Experimental results

formula, source, value [eV per unit x]
"CdTe (F-43m, 300 K): Slope dE0/dx of the band-edge reflectivity maximum E0 of Cd1-xFexTe with Fe fraction x on the Cd site, for x up to 0.05 at 300 K (positive means Fe widens the gap; E0 is 1.517 eV at x = 0)", experimental, 1.13
"ScN (Fm-3m, film): Slope dEg/dx of the direct X-point gap of rock-salt Sc1-xAlxN with Al fraction x, for x = 0 to 0.2, after correction for the Moss-Burstein shift; positive means the gap widens with Al, from 2.15 eV at x = 0", experimental, 2.75
"GaAs (F-43m, film, 300 K): Slope of the band-edge photoluminescence peak energy with N fraction x in GaAs1-xNx at 300 K, for x up to about 0.01 (negative: the gap narrows, by 0.21 eV per 1% of As replaced by N)", experimental, -21
"CdTe (F-43m, 4 K): Initial rise of the band gap with Zn fraction x in Cd1-xZnxTe at 4 K: linear coefficient of the fit Eg = 1.606 + 0.520x + 0.254x^2 eV to crystals with x = 0 to 0.06 (positive means Zn widens the gap)", experimental, 0.52